Table 8. Bandgap of some solids
Material	E_g (eV)
Cu2PbSiS4	1.69
SnS0.83Se1.17	1.53
BiS2	1.1
Ni3Bi2S2	0
Pb14As6S23	1.38
Hg3S2I2	2.25